Cd0.37Zn0.63Se is characterized by a bandgap of about 2.23 eV. ZnGa₂Se₄ is known to have a bandgap of about 2.2 eV.